{"formula": "C5FeO5 (C2/c)", "source": "measured", "unit cell": "a = 11.71 Å, b = 6.8 Å, c = 9.28 Å"}
{"formula": "DyTaO4 (P2/c, powder, 300 K)", "source": "measured", "unit cell": "c = 5.317 Å"}
{"formula": "EuNi2P2 (I4/mmm)", "source": "measured", "unit cell": "a = 3.938 Å, c = 9.469 Å, 14.68 Å³ per atom"}
{"formula": "K9Ni2O7 (P213)", "source": "measured", "unit cell": "a = 10.91 Å, 18.04 Å³ per atom"}
{"formula": "MoS1.8Se0.2 (P63/mmc)", "source": "measured", "unit cell": "a = 3.173 Å"}
{"formula": "Mn3CoSi0.05Ge0.95 (P213, 295 K)", "source": "measured", "unit cell": "a = 6.389 Å"}
{"formula": "Zr1.8Nb0.2Al0.4Sn0.6C (P63/mmc)", "source": "measured", "unit cell": "a = 3.327 Å, c = 14.527 Å"}
{"formula": "Co2CrGa (Fm-3m, polycrystal, 295 K)", "source": "measured", "unit cell": "a = 5.765 Å"}
{"formula": "La0.8Ba0.2FeO3 (Pnma)", "source": "measured", "unit cell": "a = 5.571 Å, b = 7.861 Å, c = 5.55 Å"}
{"formula": "DyCo4Ga (P6/mmm, 295 K)", "source": "measured", "unit cell": "a = 4.995 Å, c = 4.017 Å"}
{"formula": "C10H10F6IN2P (C2/m, 240 K)", "source": "measured", "unit cell": "12.51 Å³ per atom"}
{"formula": "H16Ru3C6Cl6O14 (P-1)", "source": "measured", "unit cell": "13.11 Å³ per atom"}
{"formula": "CaFeSeO (Pnma, orthorhombic layered, corner-shared FeSe2O2 tetrahedra, Pnma setting, 300 K)", "source": "measured", "unit cell": "a = 5.918 Å, b = 3.88 Å, c = 13.193 Å"}
{"formula": "AlTiCo2 (Fm-3m)", "source": "measured", "unit cell": "a = 5.847 Å"}
{"formula": "Ce3Co11B4 (P6/mmm)", "source": "measured", "unit cell": "a = 5.045 Å, c = 9.925 Å, 12.15 Å³ per atom"}
{"formula": "AgAlSe2 (I-42d)", "source": "measured", "unit cell": "a = 5.95 Å, c = 10.71 Å"}
{"formula": "LiGaS2 (Pna21)", "source": "measured", "unit cell": "a = 6.513 Å, b = 7.863 Å, c = 6.218 Å, 19.90 Å³ per atom"}
{"formula": "C11H8ClN3O (P-1, 120 K)", "source": "measured", "unit cell": "10.42 Å³ per atom"}
{"formula": "H3CN2O (C2/c, 295 K)", "source": "measured", "unit cell": "7.22 Å³ per atom"}
{"formula": "Ca3.25Tm0.75Bi3 (I-43d, cubic anti-Th3P4, 200 K)", "source": "measured", "unit cell": "a = 9.538 Å"}
{"formula": "C3H6N2S (P21/c, 120 K)", "source": "measured", "unit cell": "b = 14.832 Å"}
{"formula": "C10H4Cl2N2S (P-1, 299 K)", "source": "measured", "unit cell": "a = 6.888 Å, b = 8.696 Å, c = 9.612 Å"}
{"formula": "Si (Ia-3, polycrystal)", "source": "measured", "unit cell": "a = 6.628 Å"}
{"formula": "KZnPO4 (Pna21)", "source": "measured", "unit cell": "a = 8.73 Å, b = 9.165 Å, c = 5.354 Å, 15.30 Å³ per atom"}